| Crystal | Forbidden gap (eV) |
|---|---|
| NbBr5 | 2.0 |
| Nb3Pt | 0 |
| NbMg2 | 0 |
| DyNbO4 | 4.93 |
| Nb6Sn5 | 0 |
| Nb2N | 0 |
| NbAs | 0 |
| Ti2Nb | 0 |
| Nb2SC | 0 |
| HfNb | 0 |